Measured properties

compound & method & unit cell \\
\hline
SnPbO3 (Fd-3m) & experiment & a = 10.72 Å, 15.4 Å³ per atom \\
HoCuSeO (P4/nmm) & experiment & a = 3.87 Å \\